Experimental results

Task: give the experimental result for Rb2MnCl3Br (I4/mmm, powder).
Answer: unit cell a = 5.06 Å, c = 16.59 Å

Q: What unit cell has been measured for Cd2MoWO8 (I41/a)?
A: a = 5.16 Å, c = 11.16 Å.

Q: What unit cell has been measured for CsEuMo2O8 (P2/c, 300 K)?
A: 16.3 Å³ per atom.

Q: What unit cell has been measured for MnNiSb (F-43m)?
A: a = 5.93 Å.